{"formula": "SrTm2O4 (Pnma)", "source": "experimental", "unit cell": "a = 10.008 Å, b = 3.377 Å, c = 11.817 Å, 14.26 Å³ per atom"}
{"formula": "Eu5Sn2As6 (Pbam, 150 K)", "source": "experimental", "unit cell": "a = 12.281 Å, b = 13.941 Å, c = 4.203 Å, 27.68 Å³ per atom"}
{"formula": "Ba2MnZn2As2O2 (I4/mmm)", "source": "experimental", "unit cell": "a = 4.234 Å"}
{"formula": "C36H52N2O6 (P-1, 123 K)", "source": "experimental", "unit cell": "a = 5.236 Å, b = 10.725 Å, c = 15.513 Å"}
{"formula": "Ni0.6Mn0.4Al (Pm-3m)", "source": "experimental", "unit cell": "a = 2.916 Å"}
{"formula": "NaNbCl6 (P21/c)", "source": "experimental", "unit cell": "26.04 Å³ per atom"}
{"formula": "CuH20S2N2O14 (P21/c)", "source": "experimental", "unit cell": "8.86 Å³ per atom"}
{"formula": "C6H2K2O4 (P21/c, 293 K)", "source": "experimental", "unit cell": "a = 3.925 Å, b = 11.236 Å, c = 8.334 Å"}
{"formula": "CoAl2O4 (Fd-3m, powder, spinel, 300 K)", "source": "experimental", "unit cell": "a = 8.101 Å"}
{"formula": "TiO2 (C2/m, nanostructure)", "source": "experimental", "unit cell": "a = 12.274 Å, b = 3.78 Å, c = 6.573 Å"}
{"formula": "CaTiO3 (Pnma, powder)", "source": "experimental", "unit cell": "a = 5.439 Å, b = 7.642 Å, c = 5.382 Å"}
{"formula": "Na2CoPO4F (Pbcn, 298 K)", "source": "experimental", "unit cell": "a = 5.247 Å, b = 13.795 Å, c = 11.689 Å, 11.75 Å³ per atom"}